The band gap of Rh₂O₃ (I) (1.4 eV) is narrower than that of Lu0.5Yb0.5VO4 (3.66 eV). Scandium orthophosphate is known to have a band gap of 7.2 eV. Bi₂Fe₄O₉ has a 2.1 eV band gap. With a band gap of about 2.5 eV, RbAu(IO₃)₄ is a semiconductor. The band gap of LaSbSe₂O is around 1.0 eV.